Table 9. Energy gap of some solids
Material	$E_g$ (eV)
LuRh4B4	0
MoRh2	0